Experimental results

Cu0.297Ag0.736In1.011Te1.956 (I-42d) was studied experimentally, and its unit cell equals a = 6.367 Å, c = 12.602 Å.